In the laboratory, Zn(GaO2)2 (Fd-3m, Hall, 295 K) shows an electron mobility of 107 cm²/(V s).
In the laboratory, Al0.35Ga0.65N (P63mc, 3.4e+18 carriers per cm³, Hall, 295 K) shows an electron mobility of 62 cm²/(V s).
In the laboratory, Bi2TeO2 (I4/mmm, nanostructure, in the basal plane, Hall, 300 K) shows an electron mobility of 496 cm²/(V s).
In the laboratory, CdSe (P63mc, 295 K) shows an electron mobility of 650 cm²/(V s).
In the laboratory, Te (P3121, Hall, 295 K) shows an electron mobility of 1890 cm²/(V s).
In the laboratory, InAs0.2P0.8 (F-43m, 1.7e+16 carriers per cm³, Hall, 300 K) shows an electron mobility of 4250 cm²/(V s).
According to lab measurements, Ga2SeS (P63/mmc, 1.5e+12 carriers per cm³, Hall, 295 K) has an electron mobility of 80 cm²/(V s).
In the laboratory, Al0.5Ga0.5N (P63mc, 1.4e+18 carriers per cm³, Hall, 295 K) shows an electron mobility of 34 cm²/(V s).
According to lab measurements, Ba0.97La0.03SnO3 (Pm-3m, film, 300 nm, Hall, 295 K) has an electron mobility of 59 cm²/(V s).
In the laboratory, AlN (P63mc, Hall, 295 K) shows an electron mobility of 426 cm²/(V s).